Band gap
- OsW: 0 eV
- Cu6GeWSe8: 1.59 eV
- strontium nickel tungstate: 3.17 eV
- tungsten monoboride (WB): 0 eV
- tungsten diselenide: 1.2 eV
- Mo0.91W0.09Te2: 0.98 eV
- CsIn0.33W1.67O6: 3.5 eV
- tungsten diphosphide (WP2): 0 eV
- AgIn(WO4)2: 3.12 eV
- tungsten diboride: 0 eV